| formula | value [muB per Mo atom], measured |
|---|---|
| Fe (Im-3m): Change in the total magnetic moment of bcc iron for each Fe atom replaced by Mo in the dilute limit (slope of the mean moment per atom against Mo atomic fraction; negative means the magnetisation falls) | -2.1 |